EuIr2 is a metal, with no energy gap. The valence and conduction bands of EuErCuS3 are separated by 1.93 eV.